BaIrO3 is a narrow-gap material whose band gap is 0.15 eV. The valence and conduction bands of Li2IrO3 are separated by approximately 0.34 eV. Another example is ZrIrSb, with a band gap of 1.9 eV. The band gap of La3Ir4Sn13 is 0 eV, as it is metallic. Zr3Ir is metallic, so its band gap is 0 eV. Ir4Si10Y5 has no band gap: it is a metal. What is the band gap of IrCr3? It has none, as it is a metal. What is the band gap of GeHfIr? It has none, as it is a metal. Ir3Si5 (Eg = 1.2 eV) is a semiconductor. Consider IrAsSb, which has a band gap of about 0.4 eV.